praseodymium
Gap: 0 eV

PrPt2B2C
Gap: 0 eV

Pr5Si3
Gap: 0 eV

PrRh2Si2
Gap: 0 eV

Pr3WO6Cl3
Gap: 3.34 eV

praseodymium chromite
Gap: 3.2 eV